Measurements on ZrO2 (Fm-3m) yield a unit cell of a = 5.09 Å, 11.0 Å³ per atom.

Measurements on P (P2/c) yield a unit cell of 21.8 Å³ per atom.

Measurements on C13H10N4O5 (C2, 120 K) yield a unit cell of b = 4.72 Å.

Measurements on PrAgSb2 (P4/nmm, polycrystal) yield a unit cell of a = 4.35 Å, c = 10.67 Å.

By experiment, one obtains for Mn(IO3)2 (P21) a unit cell of a = 11.25 Å, b = 5.04 Å, c = 11.25 Å.

Measurements on Tm2Mn2O7 (Fd-3m, powder) yield a unit cell of a = 9.85 Å.

By experiment, one obtains for Sb2Te2Se (R-3m) a unit cell of c = 29.87 Å.

By experiment, one obtains for UBrN (P4/nmm) a unit cell of a = 3.94 Å, c = 7.95 Å, 20.6 Å³ per atom.

By experiment, one obtains for ZnH10C4O6 (C2/c, 292 K) a unit cell of 9.9 Å³ per atom.

Measurements on SrBiO3 (P21/c) yield a unit cell of b = 6.1 Å.

Measurements on NaCeO2 (I41/amd, powder, 1.5 K) yield a unit cell of a = 4.78 Å.

By experiment, one obtains for RhSb (Pnma) a unit cell of a = 5.97 Å, b = 3.87 Å, c = 6.34 Å.

Measurements on Ba6Na2Nb2P2O17 (P-3m1) yield a unit cell of a = 5.82 Å, c = 14.53 Å, 14.7 Å³ per atom.

By experiment, one obtains for NH4AgMoS4 (I-4, powder) a unit cell of a = 7.96 Å.

By experiment, one obtains for BaAgAs (P63/mmc) a unit cell of a = 4.61 Å, c = 8.9 Å, 27.3 Å³ per atom.

By experiment, one obtains for LiMoAsO6 (Pna21) a unit cell of a = 9.38 Å, b = 4.9 Å, c = 8.91 Å, 11.4 Å³ per atom.

Measurements on ZnO (P63mc) yield a unit cell of a = 3.25 Å, c = 5.2 Å.

By experiment, one obtains for GaNi2BO5 (Pbam) a unit cell of a = 9.2 Å, b = 12.15 Å, c = 2.99 Å, 9.3 Å³ per atom.

By experiment, one obtains for Ba2CuH6O6 (P21/c, 298 K) a unit cell of 10.8 Å³ per atom.

By experiment, one obtains for InPH2O5 (P-1) a unit cell of a = 5.43 Å, c = 6.54 Å.

Measurements on H4C6S4N3 (P212121, 293 K) yield a unit cell of a = 3.96 Å, b = 11.96 Å, c = 18.26 Å, 12.7 Å³ per atom.

By experiment, one obtains for Ti5Si3 (P63/mcm) a unit cell of a = 7.46 Å, c = 5.16 Å, 15.6 Å³ per atom.

Measurements on CaMn2Ge2 (I4/mmm) yield a unit cell of a = 4.17 Å, c = 10.88 Å.

Measurements on ZrRh3 (Pm-3m) yield a unit cell of a = 3.93 Å.